Experimental results

formula, source, band gap [eV]
"GaAs0.84Sb0.16 (F-43m, nanostructure, zinc blende, micro-photoluminescence, 300 K)", measured, 1.09
"YFeO3 (Pnma, powder, orthorhombic perovskite, UV-visible absorption)", measured, 2.42
"AlN (P63mc, film, deep-UV photoluminescence, 10 K)", measured, 6.14
"Fe1.4Ga0.6O3 (R-3c, UV-visible absorption)", measured, 2.39